In the laboratory, ZnS (P63mc) shows an elastic constant C13 of 46 GPa. In the laboratory, Ga2O3 (C2/m) shows an elastic constant C13 of 141 GPa. According to lab measurements, SiO2 (P3221, 296 K) has an elastic constant C13 of 12 GPa. In the laboratory, InPS4 (I-4) shows an elastic constant C13 of 24 GPa. In the laboratory, Ti (P63/mmc, hcp alpha) shows an elastic constant C13 of 69 GPa. According to lab measurements, BaTiO3 (P4mm) has an elastic constant C13 of 111 GPa. In the laboratory, ZrB2 (P6/mmm, 300 K) shows an elastic constant C13 of 120 GPa.